Reported measurements

Experiment gives TbIrGe2 (Immm, roughly, fitted above 50 K, from a Curie–Weiss fit, on a polycrystal) an effective paramagnetic moment of 9.8 μB.

Experiment gives EuCd2Sb2 (P-3m1, along c, fitted from 40 to 300 K, from the magnetic susceptibility, on a single crystal) an effective paramagnetic moment of 8 μB.